What is the gap of Li2PtO3? It is 2.3 eV. For CaLiAu, the gap is zero. For Li0.8Zn0.2Ge1.8Ga0.2N3, the gap is about 3.54 eV. Li2Ti6O13 has a 3.52 eV gap.